## Sb2S3 (Pnma)
Lab-measured results
melting point: 823.1 K

## C12H26 (P-1)
Lab-measured results
melting point: 263.6 K

## In2Bi (P63/mmc)
Lab-measured results
melting point: 363 K

## La2O3 (Im-3m)
Lab-measured results
melting point: 2577 K